Experimental results

formula	value (measured) [GPa]
C (Fd-3m): In-plane elastic constant C12 of carbon as hexagonal graphite (layered sp2, P63/mmc) instead of cubic diamond, at room temperature. This is graphite's own value, not a difference	139